V2O5 and Ca2V2O7 have band gaps of 2.24 and 2.67 eV, respectively.